For AgH3C4IN, the bandgap is 2.92 eV.

The bandgap of ZrN is 0 eV, as it is metallic.

What is the bandgap of Si3N4? It is 5.05 eV.

Ba2Si5N8 is a wide-gap material whose bandgap is around 4.43 eV.

VN0.80 has a bandgap of 0 eV. It is a metal.

For Al23O27N5, Eg = 6.2 eV.